| Material | Band gap (eV) |
|---|---|
| silver gallium selenide | 1.8 |
| Cu2CdGeS1.6Se2.4 | 1.61 |
| Na₆ZnSe₄ | 3.0 |
| Pb₇Bi₄Se₁₃ | 0.29 |